compound & method & ordered moment [μB] \\
\hline
Mg(FeGe)6 (P6/mmm, powder, for Fe) & experiment & 1.59 \\
Nd2Mo2O7 (Fd-3m, pyrochlore, for Mo, 1.6 K) & experiment & 1.3 \\
CoPS3 (C2/m, monoclinic layered, for Co, 4 K) & experiment & 3.36 \\
MnAu2 (I4/mmm, for Mn) & experiment & 3.5 \\
UCo2Ge2 (I4/mmm, polycrystal, for U, 13 K) & experiment & 1.5 \\
KAg2Fe(VO4)2 (P-3, powder, for Fe, 1.5 K) & experiment & 3 \\
Cu2Te2Cl2O5 (P-4, for Cu, 1.5 K) & experiment & 0.67 \\
USb2 (P4/nmm, at a low temperature, by neutron diffraction, on a single crystal, for U) & experiment & 1.9 \\
Cu2Fe2Ge4O13 (P21/m, monoclinic, antiferromagnetic state, for Fe, 1.5 K) & experiment & 3.62 \\
Ba4Ru2.76Ir0.24O10 (Cmce, for Ru, 5 K) & experiment & 1.01 \\
Sr4Fe4O11 (Cmmm, powder, orthorhombic oxygen-vacancy-ordered perovskite, for Fe) & experiment & 3.55 \\
Mn2Mo3O8 (P63mc, powder, for Mn, 4.2 K) & experiment & 4.3 \\